Reported measurements

| compound | value [muB per metal atom], measured |
|---|---|
| Mn2AlB2 (Cmmm, powder, 2 K): Saturation magnetization at 2 K, averaged per Mn or Fe atom, with 77% of the Mn in Mn2AlB2 replaced by Fe | 0.9 |